[experimental] Sc0.9Yb0.1BO3 (R-3c, along c, 303 to 774 K): linear thermal expansion coefficient = 10.24 10⁻⁶/K
[experimental] GaSe (P-6m2, along c, 300 K): linear thermal expansion coefficient = 10.8 10⁻⁶/K
[experimental] K (Im-3m, 298 K): linear thermal expansion coefficient = 83.3 10⁻⁶/K
[experimental] LaCO3F (P-62c, powder, hexagonal bastnäsite, 298 K): linear thermal expansion coefficient = 14.4 10⁻⁶/K